The conduction band of tetratitanium heptaoxide lies about 0.25 eV above its valence band.

The forbidden gap of Y4Ti(SeO)4 is 0.32 eV.

Eg(sodium hexatitanate) = 3.5 eV.

What is the forbidden gap of potassium hexatitanate? It is 3.5 eV.

OsTi is a metallic conductor, and has no forbidden gap.

Na2La2Ti3O10 exhibits a forbidden gap of about 3.5 eV.

Titanium diberyllide is metallic, so its forbidden gap is 0 eV.

What is the forbidden gap of samarium dititanate (Sm2Ti2O7)? It is 3.5 eV.

What is the forbidden gap of K2TiCu2S4? It is 2.04 eV.

For Ba2ThCu2S5, the forbidden gap is 1.86 eV.